For Er, the band gap is zero. ErCrO₃ possesses a band gap of 3.28 eV.